KBiSe₂ (alloy) is a semiconductor with a band gap of 0.84 eV. Bi₂Fe₄O₉ is a semiconductor. Its band gap is around 2.1 eV.